Table 9. Gap of some solids
Material	Eg (eV)
Ba0.4Sr0.6Nb2O6	3.35
MgSrSnSe₄	1.8
Sr3.00N0.92O0.060Sb1.00	1.15
SrFe₄As₁₂	0